Another example is YP, with a band gap of 1.0 eV.

The band gap is 2.03 eV in TlDyP₂Se₆, against 1.5 eV in BaFe₂(PO₄)₂.

Eg(RuP₄) = 0.38 eV.

Going from CrAg(PS₃)₂ to MnPSe₃, the band gap rises from 1.32 eV to 2.27 eV.

Another example is RbPAuSe₃, with a band gap of approximately 1.95 eV.

K₂BaP₂S₆ is a wide-gap material whose band gap is 4.1 eV.

NbPS is metallic, so its band gap is 0 eV.

Eg(SiP₂) = 2.0 eV.